{"formula": "TbZn2 (Imma, at 4.2 K, by neutron diffraction)", "source": "experimental", "direction of the moments": "along the 7.1 Å axis"}
{"formula": "Ca2FeClO3 (P4/nmm, at 4 K, by neutron powder diffraction, on a polycrystal)", "source": "experimental", "direction of the moments": "in the basal plane"}
{"formula": "BaMnO3 (P63cm, at 1.7 K, by neutron diffraction, on a powder)", "source": "experimental", "direction of the moments": "in the basal plane"}
{"formula": "RbFeO2 (Pbca, at 10 K, by neutron diffraction, on a powder)", "source": "experimental", "direction of the moments": "along the 16.3 Å axis"}
{"formula": "YTiO3 (Pnma, at 5 K, by SQUID magnetometry, on a single crystal)", "source": "experimental", "direction of the moments": "along the 7.6 Å axis"}
{"formula": "MnBr2 (P-3m1, by neutron diffraction)", "source": "experimental", "direction of the moments": "along the 3.9 Å axis"}
{"formula": "NaCrSe2 (R-3m, at 4.2 K, by neutron diffraction, on a powder)", "source": "experimental", "direction of the moments": "in the basal plane"}
{"formula": "HoCo2Si2 (I4/mmm, of the Ho moments, at 4.2 K, by neutron diffraction, on a polycrystal, for Ho)", "source": "experimental", "direction of the moments": "along c"}
{"formula": "LaMnSi (P4/nmm, at 4.2 K, by nuclear magnetic resonance, on a single crystal)", "source": "experimental", "direction of the moments": "along c"}
{"formula": "Co (Fm-3m, at 77 K, on a thick single-crystal film)", "source": "experimental", "direction of the moments": "along [111]"}
{"formula": "Cr2Al (I4/mmm, at 298 K, by neutron diffraction, on a powder)", "source": "experimental", "direction of the moments": "in the basal plane"}
{"formula": "Sm2Sn2O7 (Fd-3m, in an all-in-all-out pattern, at 0.075 K, by neutron diffraction, on a powder)", "source": "experimental", "direction of the moments": "along each site's local ⟨111⟩ axis"}